MnSb2Se4 has a 0.31 eV bandgap. How wide is the bandgap in AgAlSe2? It's 2.55 eV. Consider Mg(ScSe2)2, which has a bandgap of about 2.3 eV. What is the bandgap of In2Se3 (R3m)? It is 1.35 eV.